| Crystal | $E_g$ (eV) |
|---|---|
| Cu3Cd2In3S8 | 1.43 |
| PbIn6Te10 | 1.08 |
| Ce3In | 0 |
| CuCd2InSe4 | 1.05 |
| InBO3 | 5.3 |
| InTl | 0 |
| Ba2InO3F | 4.28 |
| LaIn4Au2 | 0 |
| InSb2Se4Br | 1.35 |
| In8S2.82Te12.18 | 1.12 |